Values from experiment

Li0.9Zn0.1Ge1.9Ga0.1N3 (Cmc21, diffuse reflectance) was studied experimentally, and its band gap equals 3.72 eV.

GaAs0.9934N0.0066 (F-43m, zincblende, modulated photoreflectance, 300 K) was studied experimentally, and its band gap equals 1.29 eV.